Reported measurements

formula, source, value [at.% Ta]
"Ta (Im-3m): Solid solubility limit of Fe in bcc Ta at 1400 °C, given as the Ta content of the Fe-saturated solid solution (the remaining 6 at.% is Fe; a lower Ta content means more Fe dissolves)", lab-measured, 94
"Ti5Sn3 (P63/mcm, polycrystal, 973 K): Measured solid solubility of Ta in Ti5Sn3 at 973 K, with Ta mainly replacing Ti, in atomic percent of all atoms in the phase (a solubility limit, not an energy)", lab-measured, 4.2